The gap is 1.2 eV for CuBi(PSe3)2 and 1.41 eV for Sn3Se5S.